compound, source, electron affinity [eV]
SrTe (Fm-3m), experimental, 2.4
"Ne (Fm-3m, film)", experimental, -1.4